CrSb is metallic, so its band gap is 0 eV.

ZnCr2Se4 is a semiconductor. Its band gap is 1.28 eV.

YCrB4 exhibits a band gap of 0.2 eV.

Another example is CrSBr, with a band gap of approximately 1.5 eV.

IrCr3 is a metallic conductor, and has no band gap.

How wide is the band gap in CdCr2S4? It's around 1.6 eV.